{"formula": "WSe2 (P63/mmc, monolayer): Kc-Kv gap change per unit uniaxial strain", "source": "measured", "value [eV]": -6.3}
{"formula": "Li2S (Fm-3m, polycrystal): Association enthalpy of a Li vacancy with a Cl dopant on a S site in Li2S, per pair, at 0.10 and 0.33 mol% LiCl; negative means the pair is bound (±0.08 eV)", "source": "measured", "value [eV]": -0.22}
{"formula": "Fe (Im-3m): Formation enthalpy of one Fe monovacancy in paramagnetic bcc iron, above the Curie point (positive: energy cost of creating the vacancy), ±0.10 eV", "source": "measured", "value [eV]": 1.79}
{"formula": "SnPd (Pnma, film): Work function of the ion-cleaned surface of a polycrystalline PdSn film (no single face) minus that of the Cu reference in the same study; positive means PdSn's is higher", "source": "measured", "value [eV]": 0.12}
{"formula": "Cu2O (Pn-3m, film, 5 K): Photon energy of the below-gap photoluminescence band attributed to Cl dopants in Cu2O at 5 K (a dopant-related emission that grows with Cl content, not the band gap)", "source": "measured", "value [eV]": 1.902}
{"formula": "GaN (P63mc, film): Photon energy of the optical absorption feature of rocksalt GaN at 69 GPa, after the pressure-induced transition from wurtzite", "source": "measured", "value [eV]": 1.7}
{"formula": "Si (Fd-3m): Double donor level (+/2+) of the isolated Si vacancy, as a height above the valence-band maximum. It lies above the single donor level (negative-U order)", "source": "measured", "value [eV]": 0.13}
{"formula": "Al (Fm-3m): Migration energy of a vacancy in pure fcc Al (barrier for one jump, positive), experimental value quoted from a data compilation; uncertainty 0.03 eV", "source": "measured", "value [eV]": 0.61}
{"formula": "GaCuSe2 (I-42d): Band-gap bowing parameter b for Ag replacing Cu in Cu(1-w)Ag(w)GaSe2, defined by Eg(w) = (1-w)Eg(CuGaSe2) + w Eg(AgGaSe2) - b w(1-w); positive b means the gap lies below the straight line between the end members", "source": "measured", "value [eV]": 0.28}
{"formula": "SrO (Fm-3m, film, 295 K): Height of the occupied N 2p photoemission peak above the O 2p valence-band peak (peak to peak, approximate; positive means N 2p at lower binding energy) in SrO1-xNx films with 18% and 25% of the O replaced by N", "source": "measured", "value [eV]": 2}
{"formula": "C (Fd-3m, film): Thermal activation energy of the phosphorus donor in diamond at about 1e17 P per cm3: approximate depth of the donor level below the conduction-band minimum (positive = below the band edge)", "source": "measured", "value [eV]": 0.57}
{"formula": "NaCl (Fm-3m, 77 K): Photon energy of the below-gap emission band that appears when 1 to 10 mol% of the Cl in NaCl is replaced by Br, attributed to single Br ions (monomers), at liquid-nitrogen temperature; a luminescence peak, not the band gap", "source": "measured", "value [eV]": 4}